Experimental results

Task: give the experimental result for C16H8F2N2O2 (P21/c, film, 20 nm, UV-vis absorption).
Answer: optical gap 1.66 eV

Q: What optical gap has been measured for Xe (Fm-3m, n=1 exciton in VUV absorption)?
A: 8.36 eV.

Q: What optical gap has been measured for WSe2 (P63/mmc, few layer, 2 layers, trigonal prismatic layered, micro-photoluminescence, 300 K)?
A: 1.53 eV.

Q: What optical gap has been measured for Rb2TeBr6 (Fm-3m, diffuse reflectance, 300 K)?
A: 2.0 eV.

Task: give the experimental result for La0.95Ce0.05P3O9 (C2221, VUV synchrotron luminescence excitation, 10 K).
Answer: optical gap 8.45 eV

Task: give the experimental result for CaI2 (P-3m1, film, optical absorption, 77 K).
Answer: optical gap 5.98 eV

Task: give the experimental result for Ti0.91Ta0.09O2 (I41/amd, film, transmittance and reflectance).
Answer: optical gap 3.56 eV

Q: What optical gap has been measured for WS2 (P63/mmc, monolayer, photoluminescence)?
A: 1.97 eV.

Task: give the experimental result for Cd0.98Lu0.02O (Fm-3m, film, UV-VIS absorption).
Answer: optical gap 2.41 eV

Task: give the experimental result for Gd1.9Tb0.1O2S (P-3m1, doped, hexagonal, UV-vis diffuse reflectance).
Answer: optical gap 3.99 eV

Q: What optical gap has been measured for InSe (R3m, few layer, 2 layers, gamma, layered, photoluminescence)?
A: 1.9 eV.

Q: What optical gap has been measured for CsNiI3 (P63/mmc, powder, diffuse reflectance)?
A: 1.47 eV.

Task: give the experimental result for Te2Mo (P63/mmc, nanostructure, 1 layer, absorption spectrum).
Answer: optical gap 1.1 eV

Task: give the experimental result for Cs2SnCl6 (Fm-3m, powder, diffuse reflectance).
Answer: optical gap 4.89 eV

Q: What optical gap has been measured for Ca2CuO2Cl2 (I4/mmm, charge-transfer peak in steady-state reflectivity at room temperature)?
A: 2.04 eV.

Task: give the experimental result for ZnO0.976F0.024 (P63mc, film, transmittance).
Answer: optical gap 3.41 eV